NaMo6S8 is a metal (E_g = 0 eV).

AlBMo is a metal (E_g = 0 eV).

SnMo6S8 is a metallic conductor, and has no band gap.

With a band gap of 3.58 eV, LiLu(MoO4)2 is a wide-gap material.

Rb3Na(MoO4)2 is characterized by a band gap of approximately 4.84 eV.

DyMo6S8 has no band gap: it is a metal.